Dicalcium stannide (Ca2Sn) has a 0.9 eV gap. It takes 2.0 eV to lift an electron across the gap of Ag2MnSnS4. The accepted value for the gap of Sn1.03Te is 0.21 eV. Tl0.8In0.8Sn0.2Se2 exhibits a gap of 1.79 eV. V3Sn has a gap of 0 eV. It is a metal. Tin(II) sulfide's gap is around 1.08 eV.